Cd2P3Cl is a semiconductor. Its forbidden gap is approximately 1.87 eV.

With a forbidden gap of approximately 1.6 eV, nickel phosphorus trisulfide (NiPS3) is a semiconductor.